Bandgap
- ZrTe5: 0.07 eV
- UTeO: 0 eV